Reported measurements

formula, source, value [meV/kbar]
"WSe2 (P63/mmc): Hydrostatic pressure coefficient of the A exciton, the lowest direct transition at K (not the indirect fundamental gap), of bulk 2H-WSe2 at room temperature, below 20 kbar; positive means the transition energy rises under compression", measured, 3.4
"Bi2S3 (Pnma, 290 K): Hydrostatic pressure coefficient dE/dP of the lowest direct optical transition E1 of Bi2S3 (about 1.30 eV, at the absorption edge), up to 18 kbar at 290 K; negative means the direct gap narrows under compression", measured, -5.5
"CsBr (Pm-3m, 9 K): Hydrostatic pressure coefficient of the B exciton (valence band to Cs 5d-like conduction band, lower member of the doublet, 7.100 eV) with level repulsion removed, from a three-level fit to energies measured over 0-7 kbar at 9 K; negative means a shift to lower energy", measured, -6.2
"AlSb (F-43m): Slope with hydrostatic pressure, near ambient pressure, of the binding energy of the dilute Se donor in AlSb (Se normally on the Sb site, not Al), followed through its infrared lines; negative means the level moves closer to the conduction band under compression", measured, -1.8